| Material | Band-gap energy (eV) |
|---|---|
| NaH4C3N3O4 | 5.06 |
| C28H20F4N6 | 0.81 |
| lanthanum dihydride (LaH2) | 0 |
| aluminum trihydride | 3.72 |